PbFe2Te4 is known to have a band gap of 0.55 eV. With a band gap of about 4.32 eV, K2Pb3C3O9F2 is a wide-gap material. The band gap in KCdCO3F amounts to 5.11 eV. The band gap is 4.08 eV in SnI2(O3F)2, against 2.35 eV in LaFS0.51Se0.49. E_g(lanthanum fluoride) = 9.7 eV.